The valence and conduction bands of Bi₄Ge₃O₁₂ are separated by 4.1 eV. Take the band gap of CsSmGeSe₄ to be approximately 2.2 eV. The accepted value for the band gap of Cu0.675Ga0.62Ge0.365S2 is 2.24 eV. Eg(SrGeO₃ (Pm-3m)) = 2.7 eV. What is the band gap of YbNi₂Ge₂? It has none, as it is a metal. Consider BaGa₂GeSe₆, which has a band gap of 2.22 eV. Consider Ag₈GeS₆, which has a band gap of 1.39 eV. Consider Cu0.635Ga0.62Ge0.375S2, which has a band gap of 2.29 eV. The band gap of Pb0.88Ge0.12Se is about 0.28 eV. Y₂AlGe₃ has no band gap: it is a metal.